calcium oxide (CaO)
Energy gap: 7.0 eV

Ca6As1.01Sb0.99N2
Energy gap: 1.5 eV

calcium difluoride (CaF2)
Energy gap: 12.0 eV

calcium lanthanum sulfide
Energy gap: 2.7 eV

calcium pyroantimonate
Energy gap: 4.02 eV

calcium titanium oxide (CaTiO3)
Energy gap: 3.5 eV